Band gap
- cesium magnesium iodide (CsMgI₃): 4.8 eV
- antimony(III) iodide (SbI₃): 2.3 eV
- Cd₂P₃I: 1.74 eV
- C₈H₂₂N₂OBi₂I₈: 1.91 eV